Band gap
- Bi5O7I: 2.59 eV
- bismuth(I) iodide (BiI): 0.14 eV
- dibismuth trimolybdenum dodecaoxide: 2.88 eV
- dibismuth tetroxide (BiO2): 2.0 eV